Band gap
- Ag₂GeTe₃: 0.25 eV
- Cu0.68Ag0.3InTe2: 0.9 eV